## Co0.3Ni0.7Zr2 (I4/mcm, along c, 303 to 573 K)
Experimental results
linear thermal expansion coefficient: 15 10⁻⁶/K

## Ba2MgWO6 (Fm-3m, 298 to 1473 K)
Experimental results
linear thermal expansion coefficient: 11.9 10⁻⁶/K

## Al2O3 (R-3c, polycrystal, 293 K)
Experimental results
linear thermal expansion coefficient: 5.5 10⁻⁶/K

## MgH14SO11 (P212121, powder, 250 K)
Experimental results
linear thermal expansion coefficient: 29.7 10⁻⁶/K